It takes approximately 3.7 eV to lift an electron across the band gap of LiLaMgWO6.

LiI exhibits a band gap of 6.1 eV.